Values from experiment

formula	value (lab-measured) [kJ/mol]
LaAlO3 (R-3c, polycrystal, 95.3% dense): Activation energy of oxygen-ion conduction (hopping of the oxygen vacancies that compensate Ca) in LaAlO3 ceramic with 15% of La replaced by Ca, at 600-900 °C, grain boundaries included	124